SnS1.88Se0.12
Band-gap energy: 2.01 eV

PdS₂
Band-gap energy: 0.7 eV

CdTm₂S₄
Band-gap energy: 2.4 eV

Li₂EuGeS₄
Band-gap energy: 2.54 eV

HgGaInS₄
Band-gap energy: 2.41 eV

Li₂TeS₃
Band-gap energy: 1.95 eV